Band gap
- Nb6C5: 0 eV
- Ba2YNbO6: 3.8 eV
- NdVO4 (zircon): 3.72 eV
- Nd4InSbS9: 2.12 eV
- NdCrO3: 3.1 eV
- Nd2S3: 2.65 eV